Table 6. Band gap of some solids
Material	E_g (eV)
BaHf0.45Zr0.55S3	1.88
Zr5Sn3	0